Some typical values of the bandgap are 0.61 eV for InAs0.76P0.24, 2.71 eV for InI₃ (P21/c), 1.35 eV for In₂Se₃ (R3m) and 1.32 eV for Ba₃In₂Cu₂Se₂O₅.